Table 2. Band gap of some solids
Material	Eg (eV)
Pd	0
PdTh₂	0
AsPd₂	0
PdS₂	0.7
Bi₂Pd	0
Pm	0
PrRu₄As₁₂	0
PrMnO₃	1.0
Pr	0
CsZnPrTe₃	2.12